Laboratory data

NaLiV2O6 (C2/c) | lab-measured | unit cell 13.27 Å³ per atom
C9H11ClN2O (P-1, 293 K) | lab-measured | unit cell 10.41 Å³ per atom
K2UTe3 (C2/m) | lab-measured | unit cell 37.38 Å³ per atom
C6H2ICl3 (P21/c, 90 K) | lab-measured | unit cell 17.20 Å³ per atom
CaP2O6 (Cc, 296 K) | lab-measured | unit cell 13.07 Å³ per atom
LiIn2CuSe4 (I-42d) | lab-measured | unit cell a = 5.85 Å
La(HO)3 (P63/m) | lab-measured | unit cell a = 6.547 Å, c = 3.854 Å
SrFe0.5Ta0.5O3 (Pnma, powder, cation-disordered orthorhombic perovskite (Pbnm), Pbnm setting) | lab-measured | unit cell a = 5.623 Å, b = 5.612 Å, c = 7.927 Å
EuB3O6 (C2/c, 293 K) | lab-measured | unit cell 9.87 Å³ per atom
C8H8O3 (P-1, 296 K) | lab-measured | unit cell 9.77 Å³ per atom
KrF2 (P42/mnm, 193 K) | lab-measured | unit cell a = 4.585 Å, c = 5.827 Å
PtSi (Pnma, powder) | lab-measured | unit cell a = 5.61 Å, b = 3.6 Å, c = 5.95 Å
NaH6ClO5 (P-1) | lab-measured | unit cell 10.80 Å³ per atom
H6C5O2F6 (P1, 283 K) | lab-measured | unit cell 9.93 Å³ per atom
LiMnPO4 (Pnma, powder) | lab-measured | unit cell a = 10.45 Å, b = 6.104 Å, c = 4.747 Å
Na3Sr3GaP4 (P63mc) | lab-measured | unit cell a = 9.373 Å, c = 7.371 Å, 25.49 Å³ per atom
BaCO3 (Pnma) | lab-measured | unit cell a = 6.428 Å, b = 5.316 Å, c = 8.892 Å, 15.19 Å³ per atom
Zn0.8411Fe0.1589S (P63mc) | lab-measured | unit cell a = 3.831 Å, c = 6.271 Å
USeO5 (P21/m) | lab-measured | unit cell 15.22 Å³ per atom
Li4UO5 (I4/m, powder, 298 K) | lab-measured | unit cell a = 6.72 Å, c = 4.451 Å
Na2B4O7 (P-1, 298 K) | lab-measured | unit cell 10.14 Å³ per atom
TmH2ClO2 (P21/m, 140 K) | lab-measured | unit cell 11.73 Å³ per atom
C5H3ClNO (P21/c, 173 K) | lab-measured | unit cell 11.74 Å³ per atom
CdTe (F-43m) | lab-measured | unit cell a = 6.28 Å, 30.96 Å³ per atom
Ag2Te3Mo3O16 (C2, 293 K) | lab-measured | unit cell 14.22 Å³ per atom
AgInTe2 (I-42d) | lab-measured | unit cell a = 6.419 Å, c = 12.58 Å
NaNbCu2S4 (Ama2, 293 K) | lab-measured | unit cell a = 7.451 Å, b = 18.416 Å, c = 5.542 Å, 23.76 Å³ per atom
LiCoPO4 (Pnma, 298 K) | lab-measured | unit cell a = 10.216 Å, b = 5.916 Å, c = 4.702 Å, 10.15 Å³ per atom
CsClO3 (R3m, 298 K) | lab-measured | unit cell a = 6.424 Å, c = 8.254 Å
HoCo0.5Ni0.5C2 (Amm2, 295 K) | lab-measured | unit cell a = 3.515 Å, b = 4.506 Å, c = 6.045 Å
Li2TiO3 (Fm-3m) | lab-measured | unit cell a = 4.144 Å
RbNdNb2O7 (Ima2, powder, 295 K) | lab-measured | unit cell a = 21.963 Å, b = 5.43 Å, c = 5.442 Å